Nb₃Pb is metallic, so its bandgap is 0 eV. The bandgap is 3.1 eV in Ag₂Nb₄O₁₁, against 2.75 eV in Bi₂GaNbO₇. Nb₅Si₃ is a metal, with no bandgap. Consider Ca₂Nb₂O₇, which has a bandgap of 4.3 eV. Nb₃Sb is a metal (Eg = 0 eV). Nb₆C₅ has a bandgap of 0 eV. It is a metal. Eg(PbFe0.5Nb0.5O3) = 2.67 eV. NbB₂ is a metal, with no bandgap. The conduction band of NbCl₅ lies 2.7 eV above its valence band.